As0.7P0.3
Bandgap: 0.28 eV

Zn3P2
Bandgap: 1.5 eV

IrP2
Bandgap: 1.1 eV

Cu6PS5Br
Bandgap: 2.2 eV

NiPSe3
Bandgap: 1.2 eV

LaOs4P12
Bandgap: 0 eV

EuMn2P2
Bandgap: 0.68 eV

BP
Bandgap: 2.0 eV

Li3GaP2
Bandgap: 2.18 eV

Rh2P
Bandgap: 0 eV